Take the band gap of La5As2S9Cl3 to be about 2.87 eV. Consider silicon arsenide, which has a band gap of 1.45 eV. Arsenic triselenide exhibits a band gap of 2.1 eV. CaAs3 is a narrow-gap material whose band gap is 0.17 eV.